For Dy4Ti(SeO)4, Eg = 0.31 eV.

The band gap of Ti2Te2P is 0 eV, as it is metallic.